Values from experiment

- EuO (Fm-3m, film, 4 nm): Ferromagnetic Curie temperature of a 4 nm thick EuO film, lowered from the bulk's 69 K: value (experimental) 64 K